| compound | ordered moment [μB], measured |
|---|---|
| NdMnAsO (P4/nmm, powder, tetragonal ZrCuSiAs type, for Mn) | 3.6 |
| UPd2Al3 (P6/mmm, hexagonal, for U) | 0.85 |
| CoSiTb (P4/nmm, at 2 K, by neutron diffraction, on a powder, for Tb) | 8.1 |
| MnNi3 (Pm-3m, for Mn) | 3.5 |
| ErMn6Sn6 (P6/mmm, for Er) | 8.4 |
| Sr2TmRuO6 (P21/c, powder, for Ru, 10 K) | 1.5 |
| HoAu2 (I4/mmm, powder, for Ho) | 6.4 |
| Sr2CuWO6 (I4/m, at 3 K, by neutron diffraction, on a powder, for Cu) | 0.57 |
| MnN (I4/mmm, powder, theta-MnN, tetragonally distorted NaCl type, for Mn, 300 K) | 3.3 |
| Fe2.904GeTe2 (P63/mmc, for Fe, 60 K) | 1.54 |
| Mn3SnC (Pm-3m, powder, cubic antiperovskite, for Mn, 6 K) | 2.5 |
| CrFeAs (P-62m, for Cr, 2.5 K) | 1.11 |
| DyMn6Ge6 (P6/mmm, for Dy, 2 K) | 9 |
| Mn2VGa (Fm-3m, for V, 295 K) | 0.71 |
| DyFe2Ge2 (I4/mmm, for Dy, 1.5 K) | 7.3 |
| CeFeAsO (Cmme, orthorhombic Cmma, for Fe, 6 K) | 1.1 |